Measured properties

| formula | value [cm-1], lab-measured |
|---|---|
| SrO (Fm-3m): Energy of the A-band emission (6s6p triplet down to 6s2 1S0) of dilute Bi3+ in SrO, a dopant transition within the host gap | 22990 |